TbMn2O5
Band gap: 1.4 eV

PbTb2Te4
Band gap: 0.49 eV